FeS2 (Pa-3, powder, 283 to 338 K) was studied experimentally, and its linear thermal expansion coefficient equals 9.25 10⁻⁶/K.

As measured, Mn2Sb0.93Bi0.07 (P4/nmm, tetragonal Cu2Sb-type, in the basal plane, 300 K) is found to have a linear thermal expansion coefficient of 23 10⁻⁶/K.